The accepted value for the bandgap of Na2SrSiS4 is approximately 3.87 eV.

Pentavanadium trisilicide (V5Si3) is a metallic conductor, and has no bandgap.

The bandgap of SrSiN2 is about 4.2 eV.

Silicon diphosphide (SiP2) is characterized by a bandgap of approximately 2.0 eV.

BaPtSi3 is a metal (E_g = 0 eV).

Pt2Si2Y is a metal, with no bandgap.